NiWO4 exhibits a band gap of around 2.97 eV.

With a band gap of 0.33 eV, Ca2NiOsO6 is a narrow-gap material.